The energy gap in CaB6 amounts to 1.0 eV.

The conduction band of Ca5In2Sb6 lies 0.64 eV above its valence band.

It takes 5.5 eV to lift an electron across the energy gap of Ca2Ge7O16.

Consider CaCe2S4, which has an energy gap of approximately 2.15 eV.

CaLa4Ti4O15 has an energy gap of 3.79 eV.

CaZn2N2 is characterized by an energy gap of around 1.9 eV.